Measured properties

- K3BaCu7S6 (C2/m, 100 K): unit cell (experimental) 21.35 Å³ per atom